Table 1. Band gap of some solids
Material	$E_g$ (eV)
Sn3O4	2.9
BaTi4O9	3.7
RbVO3	3.1
Sr2Ni0.8Zn0.2TeO6	3.76
Li2O2	3.0
CaIrO3	0.34
La2NiO4	4.0
CrO3	2.0
Sr2Sb2O7	4.0
Gd3Ga3Al2O12	5.96